Values from experiment

compound	Vickers hardness (experimental) [GPa]
C (Fd-3m, (110) face, load 9.8 N)	118
TiB (Pnma, load 0.29 N)	27.5
LiAlB14 (Imma)	26.5
SnO2 (P42/mnm)	11.1